The band gap of UAl2Si2 is 0 eV, as it is metallic. Y3Si5N9O is characterized by a band gap of about 4.0 eV. How wide is the band gap in gadolinium oxyorthosilicate (Gd2SiO5)? It's about 5.95 eV. Rhenium monosilicide is a metal (Eg = 0 eV). Eg(magnesium metasilicate) = 8.8 eV. It takes 6.6 eV to lift an electron across the band gap of lutetium oxyorthosilicate (Lu2SiO5). How wide is the band gap in Ge0.8Si0.2? It's 0.86 eV. NiPtSi has no band gap: it is a metal. Ca5(PO4)2(SiO4) is an insulator whose band gap is about 5.16 eV. For TaGe0.5Si1.5, the band gap is zero.